K2ZnTe2
Bandgap: 3.0 eV

Cd0.89Mn0.11Te
Bandgap: 1.75 eV

BaZn(TeO3)Cl2
Bandgap: 4.48 eV

PbTe0.65Se0.35
Bandgap: 0.3 eV

copper aluminium ditelluride (CuAlTe2)
Bandgap: 2.06 eV

dicerium tritelluride (Ce2Te3)
Bandgap: 1.2 eV

rubidium hexachlorotellurate (Rb2TeCl6)
Bandgap: 2.38 eV

Mn(BiTe2)2
Bandgap: 0.17 eV

Li2ZrTeO6
Bandgap: 4.06 eV

Se0.5Te0.5
Bandgap: 0.75 eV